Band gap
- K2Au2SnS4: 2.78 eV
- KHgAs: 0.14 eV